{"formula": "ScB2 (P6/mmm, polycrystal, 1073 K): Solubility limit of Ru in AlB2-type scandium diboride (Sc1-xB2) at 800 °C: only about 3 at.% Ru dissolves (a solubility, not an energy; the source doesn't say whether the percentage is of all atoms or of the metal atoms)", "source": "experimental", "value [at.% Ru]": 3}